The accepted value for the band gap of Sr3MgSi2O8 is around 5.96 eV.

LaMg3 is a metallic conductor, and has no band gap.

BaMg3SiN4 has a 4.0 eV band gap.

What is the band gap of NbMg2? It has none, as it is a metal.